Bandgap
- Ga1.8In0.2O3: 4.36 eV
- Na₂H₃C₃N₃O₄: 5.06 eV
- ZnFe₂O₄: 1.9 eV
- Sb₂PbO₆: 3.54 eV
- SnO₂: 3.6 eV
- Zn₃Pb₃TeV₂O₁₄: 3.68 eV